How wide is the band gap in LiLa₃SnS₇? It's 2.4 eV.

For Cu₂Tl₂SnS₄, $E_g$ = 1.4 eV.

How wide is the band gap in Cu₂BaSnSe₃S? It's 1.55 eV.

The band gap in SnP₂S₆ amounts to 2.3 eV.